For LiSi2N3, the band gap is about 6.4 eV.

For Li6PS5Cl, Eg = 3.88 eV.

Eg(Li2In2SiS6) = 3.61 eV.

LiAsSe2 is a semiconductor with a band gap of 1.06 eV.

Lithium manganese oxide (LiMn2O4) is a semiconductor. Its band gap is 1.2 eV.

Take the band gap of Li0.016Ni0.984O to be 3.85 eV.

For lithium iodide, the band gap is 6.1 eV.

The band gap in Li0.062Ni0.938O amounts to about 3.89 eV.

Eg(Li2EuGeS4) = 2.54 eV.

With a band gap of 4.88 eV, Li2Cd3(SeO3)4 is a wide-gap material.